The conduction band of Cu₃BiS₃ lies 1.2 eV above its valence band. La₅Ti₂CuS₅O₇ exhibits a band gap of 1.9 eV. Eg(Ti0.99Cu0.01O2) = 3.08 eV. Copper(I) ferrite (CuFeO₂) possesses a band gap of approximately 1.5 eV. CuBi₂O₄ is a semiconductor. Its band gap is approximately 1.75 eV. For LaCu₅, the band gap is zero. The accepted value for the band gap of CuGa0.3Al0.7O2 is 2.1 eV. The band gap in Cu₃O₄V amounts to approximately 1.17 eV. Ba₂ThCu₂S₅ (Eg = 1.86 eV) is a semiconductor. Cu₂MnGeS₄ exhibits a band gap of 2.21 eV.